ThTeO is a semiconductor whose band gap is 1.45 eV.

For thorium nitride fluoride (ThNF), the band gap is 3.0 eV.